Ga0.5In0.5As exhibits an energy gap of approximately 0.72 eV. The energy gap in Ga1.4In0.6O3 amounts to 3.98 eV. Zn2InGaO5 is a wide-gap material. Its energy gap is about 3.23 eV. InAs0.4Sb0.6 has a 0.1 eV energy gap. It takes around 2.54 eV to lift an electron across the energy gap of Li2In2SiSe6. EuAuIn is a metal (E_g = 0 eV). Consider Ba2YInTe5, which has an energy gap of approximately 1.36 eV. URhIn5 is a metal, with no energy gap. YbInCu4 is a metal (E_g = 0 eV). For UAu2In, the energy gap is zero.